The conduction band of Cu2SrGeS4 lies approximately 2.8 eV above its valence band.

The gap of Sr2Ni0.2Zn0.8TeO6 is 4.05 eV.

With a gap of 4.7 eV, SrLiAl3N4 is a wide-gap material.

The conduction band of SrGeO3 (Pm-3m) lies around 2.7 eV above its valence band.